Table 6. Forbidden gap of some solids
Material	$E_g$ (eV)
V₃In	0
CuInSnSe₄	0.71
InGaZn₉O₁₂	3.02
AgInSnSe₄	0.94
Na0.75Cu0.25In5S8	1.85
InCuSnS₄	1.52
Zn₃In₂S₆	2.81
copper indium disulfide (CuInS₂)	1.53
indium monoantimonide (InSb)	0.17
indium hydroxide	5.15